Table 5. Forbidden gap of some solids
Material	$E_g$ (eV)
sodium stannate (Na2SnO3)	4.2
UCuSn	0